$E_g$(Ba0.42Sr0.58Si2) = 1.17 eV. It takes 2.2 eV to lift an electron across the band gap of Ag₂BaSiS₄.